Ag2GeS3
Forbidden gap: 1.98 eV

GePb4Se5
Forbidden gap: 0.35 eV

K2FeGe3Se8
Forbidden gap: 1.95 eV

Cs2CdGe3S8
Forbidden gap: 3.38 eV

Ag8GeS6
Forbidden gap: 1.39 eV

Cu2ZnGeSe4
Forbidden gap: 1.63 eV